| composition | band gap [eV], measured |
|---|---|
| CuCl (F-43m, 4 K) | 3.4 |
| EuNbO4 (C2/c, powder, monoclinic fergusonite, UV-vis diffuse reflectance) | 4.73 |
| Te (P3221, film, optical absorption) | 0.31 |
| Li2TiTeO6 (Pnn2) | 3.67 |
| BaTaO2N (Pm-3m, diffuse reflectance) | 1.89 |
| BaSF (C2/m, optical reflectance) | 2.7 |
| Ag2Mo2O7 (P-1, diffuse reflectance) | 2.63 |
| AgGaSe2 (I-42d, optical absorption edge) | 1.7 |
| Tl2Cu2SnS4 (Ibam, powder) | 1.4 |
| NiO0.9F0.1 (R-3m, film, optical measurement) | 3.72 |
| TaNO (P21/c, powder, optical) | 2.37 |
| La3Ir3O11 (Pn-3, thermal activation of resistivity (2Ea)) | 0.04 |